Measured properties

composition, source, unit cell
U4Re7Si6 (Im-3m), lab-measured, "a = 8.22 Å, 16.4 Å³ per atom"
"C10H4N2S2 (P21/c, 293 K)", lab-measured, "a = 3.91 Å, b = 9.88 Å, c = 12.01 Å"
ErAl7Au3 (R-3c), lab-measured, "a = 8.01 Å, c = 20.92 Å, 17.6 Å³ per atom"
"NaLa9(SiO4)6O2 (P63/m, powder, hexagonal oxyapatite, 295 K)", lab-measured, "a = 9.69 Å, c = 7.19 Å"
"H12C5NCl (P21/c, 173 K)", lab-measured, 9.2 Å³ per atom
CaBHO3 (P21/c), lab-measured, b = 9.52 Å
"C2H5O2N11 (P-1, 153 K)", lab-measured, 10.4 Å³ per atom
"ThH2SO6 (Pnma, 100 K)", lab-measured, "a = 11.68 Å, b = 6.05 Å, c = 7.05 Å, 12.4 Å³ per atom"
"C6H5O3N (P21/c, 100 K)", lab-measured, 10.1 Å³ per atom
"C6H3F2 (P-1, 150 K)", lab-measured, 11.1 Å³ per atom
"Cu2Sn0.7Co0.3S3 (I-42m, tetragonal)", lab-measured, "a = 5.4 Å, c = 10.83 Å"
TbRuPO (P4/nmm), lab-measured, a = 3.97 Å
ScIn3 (Pm-3m), lab-measured, "a = 4.46 Å, 22.2 Å³ per atom"
Mg3Si2H4O9 (P31m), lab-measured, "a = 5.33 Å, c = 7.23 Å, 9.9 Å³ per atom"
CeCoSiH (P4/nmm), lab-measured, "a = 3.96 Å, c = 7.86 Å"
"AgNiO2 (P6322, powder, 2H delafossite, charge-ordered tripled cell, 300 K)", lab-measured, "a = 5.09 Å, c = 12.25 Å"
"TlDyP2Se6 (P21, powder, 293 K)", lab-measured, c = 10.18 Å
SnH8N2Cl6 (Fm-3m), lab-measured, "a = 10.06 Å, 15.0 Å³ per atom"
"C12H7Br2N (P21, 296 K)", lab-measured, 12.0 Å³ per atom
"C8H10FeO4 (P-1, 298 K)", lab-measured, 9.4 Å³ per atom
"YbSeF (P63/mmc, powder)", lab-measured, "a = 4.04 Å, c = 17.44 Å"
"Na4Ge2Te5 (P21/c, 293 K)", lab-measured, 31.2 Å³ per atom
La0.8Y1.2MgTi0.998Mn0.002O6 (P21/c), lab-measured, "a = 5.38 Å, b = 5.58 Å"
LiNb0.25Ta0.75O3 (R3c), lab-measured, "a = 5.15 Å, c = 13.79 Å"